Some typical values of the band-gap energy are 1.43 eV for Cs₂SnI₃Br₃, 2.22 eV for SbSBr, 2.53 eV for CsPbBr1.8Cl1.2, 3.5 eV for NiBr₂, 1.84 eV for BiOBr0.625I0.375 and 1.65 eV for CsSnIBr₂.